Magnesium selenide (MgSe) has a wider gap (4.05 eV) than LaMg6Ga6S16 (3.0 eV).

The conduction band of Ca0.999Eu0.001MgSi2O6 lies around 7.9 eV above its valence band.

The gap of magnesium diboride is 0 eV, as it is metallic.

Cd0.56Mg0.44Se possesses a gap of around 2.7 eV.

Hg3Mg5 has a gap of 0 eV. It is a metal.

Magnesium nitride (Mg3N2) is a semiconductor. Its gap is 2.8 eV.

Another example is calcium magnesium silicide, with a gap of approximately 0.26 eV.

Another example is Mg3Sb1.4Bi0.6, with a gap of approximately 0.27 eV.

LaMgNi4 has a gap of 0 eV. It is a metal.